Sodium tetratungstate is a wide-gap material with a forbidden gap of 3.1 eV. The conduction band of TaON (P21/c) lies 2.4 eV above its valence band. Ti0.995V0.005O2 possesses a forbidden gap of approximately 3.21 eV. Barium indate (Ba2In2O5) exhibits a forbidden gap of approximately 2.94 eV. What is the forbidden gap of dicerium trioxide (Ce2O3)? It is approximately 2.4 eV. For BiOIO3, Eg = 3.2 eV.